The valence and conduction bands of Na₃InP₂ are separated by approximately 1.37 eV.

Na0.75Cu0.25In5S8 is characterized by a bandgap of 1.85 eV.

CuGa0.95In0.05S2 possesses a bandgap of 2.41 eV.

For In₃Ir, the bandgap is zero.

HgIn₂S₄ and SrIn₂O₄ have bandgaps of 2.0 and 3.6 eV, respectively.